| compound | bulk modulus [GPa], experimental |
|---|---|
| BaS (Fm-3m, powder) | 39.42 |
| Zr3N4 (I-43d, give or take 20, corrected for porosity, by picosecond laser ultrasonics, on a porous, oxygen-bearing polycrystal) | 217 |